Measured properties

compound, source, unit cell
CsAlF4 (P-62m), lab-measured, "a = 9.5 Å, c = 3.713 Å, 16.12 Å³ per atom"
"EuAl1.32Ga2.68 (I4/mmm, 90 K)", lab-measured, "a = 4.355 Å, c = 10.833 Å"
"AlC3NS2Cl5 (P-1, 293 K)", lab-measured, 22.63 Å³ per atom
"CuC4N20H12Cl2 (P4nc, 294 K)", lab-measured, "a = 9.513 Å, c = 8.851 Å, 10.27 Å³ per atom"
ZnSb2O4 (P42/mbc), lab-measured, "a = 8.508 Å, c = 5.932 Å, 15.34 Å³ per atom"
Dy3Al2Ni6 (Im-3m), lab-measured, "a = 8.918 Å, 16.12 Å³ per atom"
"YNi0.5Co3.5Si (P6/mmm, 295 K)", lab-measured, "a = 4.935 Å, c = 3.936 Å"
FeB (Pnma), lab-measured, "a = 4.053 Å, b = 2.946 Å, c = 5.495 Å, 8.20 Å³ per atom"